When NaCaVO4 (Cmcm, polycrystal, 94.6% dense) is measured, the static permittivity is 9.9.
Researchers measured SiC (F-43m) and found that its static permittivity is 9.72.
Researchers measured AgBr (Fm-3m, 295 K) and found that its static permittivity is 12.5.
Researchers measured Ba5Ta3NbO15 (P-3m1) and found that its static permittivity is 31.7.